The bandgap is 7.0 eV for Ca2MgSi2O7 and 3.52 eV for Cu6Si6O18.